Table 6. Bandgap of some solids
Material	Eg (eV)
AgGaSnSe4	1.7
CoSn	0
SrNiSn3	0
Cs2SnI0.43Cl5.57	3.32
Ge0.914Sn0.086	0.59
Li2MnSnSe4	2.03
Cu2ZnSn0.1Ge0.9S4	2.2
Cs2Ag2SnS4	2.72
Rb2Sn4S9	2.56
SnS1.6Se0.4	1.9